The bandgap of SnS1.76Se0.24 is about 1.95 eV. What is the bandgap of Pd₂Sn? It has none, as it is a metal. Take the bandgap of Li₂SnS₃ to be about 2.38 eV. It takes 2.66 eV to lift an electron across the bandgap of K₂Ag₂SnS₄.